PbS possesses a band gap of about 0.41 eV. Consider Pb₂TiOF(SeO₃)₂Cl, which has a band gap of 3.34 eV. How wide is the band gap in CsPbBr1.2Cl1.8? It's 2.65 eV. With a band gap of approximately 4.23 eV, PbBr₂ is a wide-gap material. Another example is Pb₄(BO₃)₂SO₄, with a band gap of 3.65 eV. PbTe0.55Se0.35S0.1 exhibits a band gap of 0.32 eV.